The band gap of Ge2Pd2Yb is 0 eV, as it is metallic. What is the band gap of YbAlB4? It has none, as it is a metal. NaYbS2 is a semiconductor whose band gap is 2.7 eV. YbNi2B2C is a metal (Eg = 0 eV).